Table 8. Band gap of some solids
Material	Eg (eV)
CsHgGdSe₃	2.54
Gd₂MoO₆	3.28